Band-gap energy
- BiPdTe: 0 eV
- disilver telluride (Ag2Te): 0.06 eV
- Sr2ZnTeO6: 4.14 eV
- chromium silicon tritelluride: 0.4 eV
- Bi2Te2Se: 0.3 eV
- Li2TeS3: 1.95 eV